Band-gap energy
- PbBi2Se4: 0.32 eV
- lead germanate: 3.2 eV
- Tl4PbTe3: 0.19 eV
- lead(II) bromide: 4.23 eV
- PbTe0.65Se0.35: 0.3 eV
- K2Pb3C3O9F2: 4.32 eV
- Cu2PbGeS4: 1.55 eV
- PbGa2S4: 2.38 eV
- ScNb(PbO3)2: 3.2 eV
- Pb19As26S58: 1.59 eV